| Compound | Eg (eV) |
|---|---|
| Rb2CdP2Se6 | 2.58 |
| KAg2PS4 | 2.92 |
| MgTi2(PO5)2 | 3.37 |
| SrPd2P2 | 0 |
| FeP4 | 0.32 |
| PdPAs | 0.45 |
| CrPS4 (C2) | 2.0 |
| Al0.44In0.56P | 2.33 |
| BiPO4 (P21/c) | 3.85 |
| Mg2PN3 | 5.0 |